Reported measurements

As measured, CuAu (Fm-3m) is found to have a formation enthalpy of -11 kJ/mol.
VS1.043 (Pnma, 298.15 K) was studied experimentally, and its formation enthalpy equals -230 kJ/mol.
As measured, CrPbO4 (P21/c, 298 K) is found to have a formation enthalpy of -927 kJ/mol.
As measured, Co2TiSn (Fm-3m, powder, 298 K) is found to have a formation enthalpy of -154 kJ/mol.
As measured, Y2.94Th0.06Fe5O12 (Ia-3d, doped, cubic garnet, 298 K) is found to have a formation enthalpy of -4990 kJ/mol.
Ni3Sn4 (C2/m) was studied experimentally, and its formation enthalpy equals -177 kJ/mol.
As measured, NaSn2 (C2/m, 298 K) is found to have a formation enthalpy of -63 kJ/mol.
As measured, H3PO4 (P21/c, 298 K) is found to have a formation enthalpy of -1280 kJ/mol.